Experimental results

Measurements on Li2ZnSnSe4 (Pc, 296 K) yield a unit cell of a = 6.68 Å, b = 7.03 Å.

By experiment, one obtains for SrMnO3 (P63/mmc, powder, 6H hexagonal perovskite) a unit cell of a = 5.43 Å, c = 13.4 Å.

By experiment, one obtains for GeH6CI3N3 (P21/c, 293 K) a unit cell of 18.7 Å³ per atom.

Measurements on Al2Fe3Si3O12 (Ia-3d, 293 K) yield a unit cell of a = 11.53 Å, 9.6 Å³ per atom.

By experiment, one obtains for Hg5GaInSe8 (F-43m) a unit cell of a = 11.79 Å.

Measurements on CsMnP4O12 (P21) yield a unit cell of 14.2 Å³ per atom.

By experiment, one obtains for V3O5 (P2/c) a unit cell of 10.2 Å³ per atom.

By experiment, one obtains for Sb4Br2O5 (P21/c, 293 K) a unit cell of 20.5 Å³ per atom.